Experimental results

compound, source, value [GPa]
"SiO2 (P3221): Elastic constant C12 of SiO2 in the alpha-cristobalite (P41212) structure instead of quartz (P3221), at room temperature; the value itself, not a difference", lab-measured, 3.8
"GaAs (P63mc, nanostructure): Pressure above which wurtzite GaAs has completely transformed, on room-temperature compression, to the orthorhombic Cmcm phase (a distorted rocksalt structure, not ideal rocksalt or NiAs type); the new phase first appears at 19.2 GPa, and zinc blende wires transform over the same range", lab-measured, 21
"Hf (P63/mmc): Elastic constant C11 of the high-temperature bcc (beta) phase of Hf, which forms from hcp Hf on heating (value for the bcc phase itself, not a difference)", lab-measured, 131
"InAs (F-43m, zinc blende): zinc blende to rock salt", lab-measured, 7
"LaTe (Fm-3m): Approximate pressure at which LaTe transforms on compression from the rocksalt (B1, Fm-3m) to the CsCl-type (B2, Pm-3m) structure", lab-measured, 7
"Bi2Se3 (R-3m, powder): Approximate onset pressure, on compression at room temperature, of the structural transition from rhombohedral R-3m to an unidentified phase, probably of lower symmetry", lab-measured, 8
"B2Mo (R-3m, 295 K): Pressure on room-temperature compression above which rhombohedral beta-MoB2 (R-3m) begins to transform to AlB2-type alpha-MoB2 (P6/mmm)", lab-measured, 65
"CaSi2 (R-3m, 6-layer polytype, 295 K): Pressure above which rhombohedral (R-3m) CaSi2, compressed at room temperature, is found in a trigonal high-pressure structure (seen from 9 to 16 GPa)", lab-measured, 9
"AlCuSe2 (I-42d, powder): Approximate pressure at which chalcopyrite (I-42d) CuAlSe2 transforms on compression to the NaCl-type (rock-salt) structure", lab-measured, 12.5
"BaSnO3 (Pm-3m, powder): Highest pressure reached at room temperature, up to which BaSnO3 stayed cubic with no resolved splitting of Bragg peaks (a lower bound on any transition pressure)", lab-measured, 48.9
"ZnF2 (P42/mnm, powder, HP-PdF2-type to HP1-AgF2-type, 300 K): HP-PdF2-type (Pa-3) to HP1-AgF2-type (Pca2_1), on compression", lab-measured, 30
"InCuSe2 (I-42d, powder): Pressure of the irreversible transition of CuInSe2 from chalcopyrite to the cubic NaCl-type phase, on increasing pressure", lab-measured, 7.6
"Cd (P63/mmc): Experimental zero-pressure bulk modulus of hcp Cd, -V dP/dV, describing the fall of cell volume with pressure at room temperature (positive: the volume shrinks)", lab-measured, 46
"Te (P3121, trigonal Te-I to triclinic Te-II, 300 K): Te-I to Te-II structural transition, from jump in Drude weight and dc conductivity", lab-measured, 4.3
"BaO2 (I4/mmm, powder, 300 K): Pressure at which tetragonal I4/mmm BaO2 begins to transform, reversibly, to the orthorhombic Cmmm phase on compression at room temperature (the two phases coexist up to 45 GPa)", lab-measured, 33.6
BeO (P63mc): Pressure at which wurtzite BeO begins to transform to the rocksalt structure on static compression (wurtzite persists alongside it up to 175 GPa), lab-measured, 137
"P (Cmce, orthorhombic to rhombohedral A7, 300 K): orthorhombic to rhombohedral, from appearance of new Raman modes", lab-measured, 4.6
"MgTi2O5 (Cmcm): Polyhedral bulk modulus -V(dP/dV) of the Mg-rich M1 octahedron, from its shrinkage under hydrostatic pressure up to 7.51 GPa", lab-measured, 172
"Li (Im-3m, bcc to fcc): bcc to fcc transition on compression", lab-measured, 7.5
"CaFeAsF (Cmme, powder, orthorhombic to monoclinic, 40 K): orthorhombic Cmma to monoclinic P112/n, increasing pressure", lab-measured, 13.7
"SnTe (Fm-3m, 295 K): Approximate pressure at which SnTe, rocksalt at ambient pressure, transforms to the CsCl-type (Pm-3m) phase on compression at room temperature, seen as a loss of Raman modes; it is reached from intermediate orthorhombic Pnma phases that form at about 5.8 GPa, not directly from rocksalt", lab-measured, 18.3
"La2O3 (P-3m1, powder): Pressure above which the a axis of hexagonal A-type La2O3 almost stops shrinking on compression (onset of a-axis incompressibility, with no phase transition)", lab-measured, 9.7
"Y2O3 (C2/m, nanostructure, B-type monoclinic to A-type trigonal, 300 K): B-type to A-type on upstroke, onset", lab-measured, 20.6
"Fe (Im-3m, polycrystal): Pressure by which the room-temperature ferromagnetic signal of iron has fallen to zero as bcc transforms to hcp on compression; the fall begins at 13.5 GPa, and the hcp phase is not ferromagnetic", lab-measured, 15.7